The band gap of NaAsSe₂ (1.87 eV) is narrower than that of Li₅AlSe₄ (3.65 eV).

LaS1.86Se0.14 has a wider band gap (2.5 eV) than Ba₃In₂Ag₂Se₂O₅ (1.44 eV).

Cu2.03Zn1.04Ge0.66Si0.31Se4 is a semiconductor whose band gap is approximately 1.47 eV.

Zn0.83Cd0.17Se's band gap is around 2.49 eV.

$E_g$(Pb₂P₂Se₆) = 1.88 eV.

It takes 1.3 eV to lift an electron across the band gap of CdCr₂Se₄.

What is the band gap of Li₂ZnGeSe₄? It is approximately 2.5 eV.

The band gap in SnS0.83Se1.17 amounts to 1.53 eV.